What is the band gap of strontium bismuth niobate (SrBi2Nb2O9)? It is 3.43 eV.

YRuO3 is characterized by a band gap of 0.07 eV.

Lead(II,IV) oxide (Pb3O4) and NaSc(SeO3)2 have band gaps of 2.14 and 5.5 eV, respectively.

Barium calcium tungstate possesses a band gap of approximately 3.6 eV.

E_g(Y2GdSbO7) = 2.44 eV.

The valence and conduction bands of potassium hexatitanate are separated by approximately 3.5 eV.

Mg2YVO6 is a semiconductor with a band gap of around 2.9 eV.

The band gap of strontium ferromolybdate (Sr2FeMoO6) is 0 eV, as it is metallic.

The valence and conduction bands of Nb0.78Ta0.22CuO3 are separated by approximately 1.97 eV.